Experimental results

In the laboratory, PrTe2Se (Cmcm) shows a unit cell of a = 4.26 Å, b = 25.06 Å, c = 4.26 Å, 28.4 Å³ per atom.

In the laboratory, C7H8Cl3N4ORe (P-1, 293 K) shows a unit cell of 12.4 Å³ per atom.

In the laboratory, ZnH12C2N6Cl4 (P-1, 295 K) shows a unit cell of 12.6 Å³ per atom.

According to lab measurements, Si (Fd-3m) has a unit cell of a = 5.43 Å, 20.0 Å³ per atom.

In the laboratory, FeC12O6N24H24Br2 (P-1, 173 K) shows a unit cell of 10.5 Å³ per atom.

According to lab measurements, Li6ZrBeF12 (I41/amd) has a unit cell of a = 6.57 Å, c = 18.62 Å, 10.0 Å³ per atom.

According to lab measurements, C10H11NO2 (P-1, 120 K) has a unit cell of 9.1 Å³ per atom.

According to lab measurements, C12H18NiO4 (P-1, 293 K) has a unit cell of 9.2 Å³ per atom.

According to lab measurements, MnGaFe2 (Pm-3m, 295 K) has a unit cell of a = 3.73 Å.

In the laboratory, Be2CoH20N2O6F8 (P21/c) shows a unit cell of 8.8 Å³ per atom.

According to lab measurements, TlF (I4/mmm) has a unit cell of a = 3.8 Å, c = 6.12 Å, 22.1 Å³ per atom.

In the laboratory, SmMn2Si2 (I4/mmm) shows a unit cell of c = 10.51 Å.